The band gap is 0 eV for Bi3Sr and 3.5 eV for SrBiClO2.